Reported measurements

Experiments find that C10H14Cl2CoN2O2 (P-1, 293 K) has a unit cell of 10.18 Å³ per atom. Experiment gives Ba5Re3O16 (P63cm) a unit cell of a = 10.912 Å, c = 7.774 Å, 16.70 Å³ per atom. Experiments find that C32H22OS (P-1, 100 K) has a unit cell of a = 5.789 Å, b = 7.608 Å, c = 49.676 Å. Experiments find that SrZrO3 (Pnma, powder, orthorhombic perovskite, Pnma setting) has a unit cell of a = 5.821 Å, b = 8.208 Å, c = 5.801 Å. Experiments find that Sr4Al6CrO16 (Pna21) has a unit cell of a = 9.456 Å, b = 13.33 Å, c = 13.301 Å, 15.52 Å³ per atom. Experiment gives TlCo2Se2 (I4/mmm) a unit cell of a = 3.831 Å, c = 13.44 Å, 19.73 Å³ per atom. Experiments find that TbAgAs2 (Pnma, powder) has a unit cell of a = 20.888 Å. Experiment gives CeC2 (I4/mmm, powder, 5 K) a unit cell of a = 3.875 Å. Experiments find that AuNi2Sn4 (R-3m) has a unit cell of a = 4.226 Å. Experiments find that Ba2TlCuO5 (P4/mmm) has a unit cell of a = 3.85 Å, c = 9.54 Å, 15.71 Å³ per atom. Experiments find that Na3Cr(PO4)2 (C2/c, powder, 80 K) has a unit cell of a = 8.998 Å, b = 4.978 Å, c = 13.783 Å. Experiment gives Ba2CdSe3 (Pnma) a unit cell of a = 9.225 Å, b = 4.482 Å, c = 17.871 Å. Experiment gives Rb2CrH2Cl5O (Pnma, 168 K) a unit cell of a = 13.756 Å, b = 9.748 Å, c = 7.107 Å, 21.66 Å³ per atom. Experiments find that Mg0.951Fe0.062SiO3 (Pnma, 290 K) has a unit cell of c = 4.785 Å. Experiment gives Cs2K4Fe2O5 (C2/m) a unit cell of 21.66 Å³ per atom. Experiments find that Ca3Al2Si3O12 (Ia-3d) has a unit cell of a = 11.851 Å, 10.40 Å³ per atom. Experiments find that LiY2Si2 (P4/mbm) has a unit cell of a = 7.105 Å, c = 4.144 Å. Experiment gives MnPd5P (P4/mmm, tetragonal anti-CeCoIn5 type, 300 K) a unit cell of a = 3.899 Å, c = 6.867 Å. Experiments find that CsFeF4 (I-4c2, powder) has a unit cell of a = 12.491 Å, c = 13.272 Å. Experiment gives H4C5N2O2 (P21/m, 293 K) a unit cell of 10.17 Å³ per atom. Experiment gives Lu (P63/mmc) a unit cell of a = 3.51 Å, c = 5.567 Å, 29.69 Å³ per atom. Experiment gives NdVO4 (I41/amd, powder) a unit cell of a = 7.331 Å, c = 6.436 Å. Experiments find that K3Na8MgS6N2O36 (R-3) has a unit cell of a = 10.905 Å, c = 24.395 Å, 14.96 Å³ per atom. Experiments find that Cs2Pd(IBr2)2 (I4/mmm) has a unit cell of a = 8.49 Å, c = 9.085 Å. Experiment gives Ce2Mn3Cu9As7 (P-6, 173 K) a unit cell of a = 9.923 Å, c = 3.991 Å, 16.21 Å³ per atom. Experiments find that RbZnBP2O8 (P-1) has a unit cell of 13.59 Å³ per atom. Experiment gives LiZnP (F-43m, powder) a unit cell of a = 5.751 Å. Experiments find that Ba0.95Ce0.05TiO3 (Pm-3m, doped, cubic perovskite, 296 K) has a unit cell of a = 3.999 Å. Experiment gives NiFe2O4 (Fd-3m, nanostructure) a unit cell of a = 8.32 Å. Experiment gives Eu2SiCl2O3 (I4/m) a unit cell of a = 11.187 Å, c = 9.526 Å, 18.63 Å³ per atom. Experiment gives Li2W2O7 (P-1) a unit cell of 12.26 Å³ per atom. Experiment gives UH18C3S2N2O13 (P-1, 150 K) a unit cell of 8.98 Å³ per atom.